CsNdNb2O7
Bandgap: 3.64 eV

CsGaS3
Bandgap: 2.78 eV

CsCu5S3
Bandgap: 1.41 eV

CsPbPSe4
Bandgap: 2.08 eV

cesium hexabromoplatinate(IV) (Cs2PtBr6)
Bandgap: 1.88 eV

Cs2HgSe2
Bandgap: 2.9 eV

Cs2FeP2Se6
Bandgap: 2.02 eV

cesium antimony chloride
Bandgap: 3.0 eV

CsSnBr0.99Cl2.01
Bandgap: 2.42 eV

CsPbBr0.9Cl2.1
Bandgap: 2.72 eV